Some typical values of the band-gap energy are 3.87 eV for LiNb0.94Ta0.06O3, 2.24 eV for PbTa2V2O11, 3.87 eV for LaTa3O9 and 1.8 eV for K7TaAs4.